RuO2 has a band gap of 0 eV. It is a metal. For BiPO4 (P21/c), E_g = 3.85 eV. The conduction band of CsB3O5 lies around 7.42 eV above its valence band. What is the band gap of Pu2TeO2? It is 0.65 eV.